Values from experiment

## C8H7NO3S (P21/m, 173 K)
Lab-measured results
unit cell: 10.72 Å³ per atom

## NaTi2O4 (Pnma)
Lab-measured results
unit cell: a = 9.261 Å, b = 2.956 Å, c = 10.754 Å, 10.51 Å³ per atom

## BaMnBiF (P4/nmm, powder)
Lab-measured results
unit cell: a = 4.538 Å, c = 9.893 Å

## Lu2WO6 (P2/c, 300 K)
Lab-measured results
unit cell: 11.96 Å³ per atom

## ZrVGe (I4/mmm)
Lab-measured results
unit cell: a = 3.75 Å

## HoRh (Pm-3m)
Lab-measured results
unit cell: a = 3.388 Å, 19.44 Å³ per atom

## Ta2AlC (P63/mmc, polycrystal)
Lab-measured results
unit cell: a = 3.079 Å, c = 13.854 Å

## Al3Hf (I4/mmm)
Lab-measured results
unit cell: a = 3.988 Å, c = 17.157 Å

## H11C5N2F3 (P-1, 100 K)
Lab-measured results
unit cell: 8.90 Å³ per atom

## Fe2N (P-3m1)
Lab-measured results
unit cell: c = 4.41 Å

## K2BaCuN6O12 (Fmmm)
Lab-measured results
unit cell: a = 10.685 Å, b = 10.728 Å, c = 11.219 Å, 14.61 Å³ per atom

## CsMgCl3 (P63/mmc)
Lab-measured results
unit cell: a = 7.269 Å, c = 6.187 Å

## DySi2Ru2 (I4/mmm)
Lab-measured results
unit cell: a = 4.131 Å, c = 9.4 Å, 16.04 Å³ per atom

## Zn0.8Co2.2O4 (Fd-3m, nanostructure)
Lab-measured results
unit cell: a = 8.116 Å

## Na2SO4 (Cmcm)
Lab-measured results
unit cell: a = 5.59 Å, b = 8.93 Å, c = 6.98 Å, 12.44 Å³ per atom

## Ba3Sn2As4 (P21/c)
Lab-measured results
unit cell: 32.65 Å³ per atom

## GdCo2.5Ni2.5 (P6/mmm)
Lab-measured results
unit cell: a = 4.944 Å, c = 3.978 Å

## GaNi (Pm-3m)
Lab-measured results
unit cell: a = 2.886 Å, 12.02 Å³ per atom

## NdMnSbO (P4/nmm)
Lab-measured results
unit cell: a = 4.165 Å, c = 9.462 Å

## GdRhIn5 (P4/mmm, tetragonal, 20 K)
Lab-measured results
unit cell: a = 4.592 Å, c = 7.43 Å

## NaIO3 (Pnma, 293 K)
Lab-measured results
unit cell: a = 6.395 Å

## SiO2 (C222)
Lab-measured results
unit cell: a = 16.421 Å, b = 20.054 Å, c = 5.046 Å, 17.31 Å³ per atom

## La1.7Ca0.3Ni0.9Cu0.1O4 (I4/mmm, tetragonal K2NiF4-type, 298 K)
Lab-measured results
unit cell: a = 3.824 Å, c = 12.644 Å

## LuRh3B (Pm-3m, powder)
Lab-measured results
unit cell: a = 4.126 Å